The band gap is 2.0 eV for Li0.02Mg0.99Zr0.99N2 and 3.0 eV for Cu0.11Li0.89GaO2.